| Compound | Band gap (eV) |
|---|---|
| Tl4PbTe3 | 0.19 |
| TlNi2Se2 | 0 |
| Tl4GeSe4 | 1.6 |
| Tl2Ge2Se5 | 2.0 |
| Tl2GeTe5 | 0.17 |
| ScTlS2 | 1.51 |